BaCrO4
Energy gap: 2.63 eV

Ba3GeO
Energy gap: 0.58 eV

BaNb2O6
Energy gap: 3.77 eV

BaMn2As2
Energy gap: 0.86 eV